## NaMnP (P4/nmm, powder, 15 K)
Lab-measured results
unit cell: c = 6.858 Å

## VN (Fm-3m, powder)
Lab-measured results
unit cell: a = 4.139 Å

## C18H12CoN2S2 (P21/c, 272 K)
Lab-measured results
unit cell: 10.19 Å³ per atom

## EuCd2Sb2 (P-3m1)
Lab-measured results
unit cell: a = 4.683 Å

## BaCSNCl (P21/m)
Lab-measured results
unit cell: a = 5.886 Å, b = 4.658 Å, c = 8.644 Å

## C12H24MnN6O2S4 (P21/c, 301 K)
Lab-measured results
unit cell: a = 11.245 Å, b = 7.413 Å, c = 13.846 Å

## YMgAg (P-62m)
Lab-measured results
unit cell: a = 7.661 Å, c = 4.138 Å

## CrF5 (Pbcm)
Lab-measured results
unit cell: a = 7.829 Å, b = 7.534 Å, c = 5.518 Å

## Co0.5Fe0.5Sb2O4 (P42/mbc, powder, schafarzikite type, tetragonal)
Lab-measured results
unit cell: a = 8.537 Å, c = 5.93 Å

## K3FeC6N6 (P21/c)
Lab-measured results
unit cell: 18.33 Å³ per atom

## Mn0.88Ni2.01Sb (Fm-3m)
Lab-measured results
unit cell: a = 6.011 Å

## Ca5Hg3 (I4/mcm)
Lab-measured results
unit cell: a = 8.189 Å, c = 14.701 Å, 30.81 Å³ per atom

## C7H3IN4 (P21, 100 K)
Lab-measured results
unit cell: 13.22 Å³ per atom

## ZnPbF6 (R-3)
Lab-measured results
unit cell: a = 5.21 Å, c = 14.15 Å, 13.86 Å³ per atom

## KCrS2 (R-3m)
Lab-measured results
unit cell: a = 3.618 Å, c = 21.16 Å, 19.99 Å³ per atom

## Zn3P2H10C4N10O8 (C2/c, 296 K)
Lab-measured results
unit cell: 9.89 Å³ per atom

## InCuS2 (P63mc)
Lab-measured results
unit cell: a = 3.916 Å, c = 6.434 Å

## TiC (Fm-3m)
Lab-measured results
unit cell: a = 4.327 Å

## BiFeO3 (R3c, powder, rhombohedrally distorted perovskite, hexagonal setting, 300 K)
Lab-measured results
unit cell: c = 13.853 Å

## Tm0.096Sc0.978Y0.926O3 (Ia-3)
Lab-measured results
unit cell: a = 10.216 Å

## RuSi (P213, powder)
Lab-measured results
unit cell: a = 4.701 Å

## YF3 (Pnma)
Lab-measured results
unit cell: a = 6.354 Å, b = 6.854 Å, c = 4.395 Å, 11.96 Å³ per atom

## Lu2CrFeO6 (Pnma, 4 K)
Lab-measured results
unit cell: a = 5.523 Å, b = 7.506 Å, c = 5.186 Å

## RhSi (P21/c, powder)
Lab-measured results
unit cell: a = 4.589 Å, b = 4.573 Å, c = 5.524 Å

## NaNdSiO4 (Pna21)
Lab-measured results
unit cell: a = 20 Å, b = 9.28 Å, c = 5.45 Å, 12.04 Å³ per atom

## LuCuSn (P63mc, powder)
Lab-measured results
unit cell: a = 4.464 Å, c = 7.09 Å

## H2C5S4 (P212121, 294 K)
Lab-measured results
unit cell: a = 3.942 Å, b = 9.259 Å, c = 19.237 Å, 15.96 Å³ per atom

## U2TeN2 (I4/mmm)
Lab-measured results
unit cell: c = 12.561 Å

## Mn0.703Fe0.247Cu0.05 (Fmmm, 10 K)
Lab-measured results
unit cell: a = 3.681 Å, b = 3.655 Å, c = 3.622 Å

## Na2BHO3 (Pnma)
Lab-measured results
unit cell: a = 8.627 Å, b = 3.512 Å, c = 9.863 Å, 10.67 Å³ per atom

## Tm2CdS4 (Fd-3m)
Lab-measured results
unit cell: a = 11.085 Å

## TlI (Cmcm)
Lab-measured results
unit cell: a = 4.582 Å, b = 12.92 Å, c = 5.251 Å, 38.86 Å³ per atom